What is the energy gap of MoNiP? It has none, as it is a metal. With an energy gap of around 0.75 eV, CeCd3P3 is a semiconductor.